CsPbBr1.8Cl1.2 is characterized by a band gap of about 2.53 eV. Consider Cs2ZnGe3S8, which has a band gap of about 3.32 eV. Cs2Sb2Sn3S10 is known to have a band gap of 2.34 eV. Cs2Sn0.25Ti0.75Br6's band gap is around 1.81 eV. Another example is CsGaSe3, with a band gap of about 2.17 eV. Caesium chloride has a 8.3 eV band gap.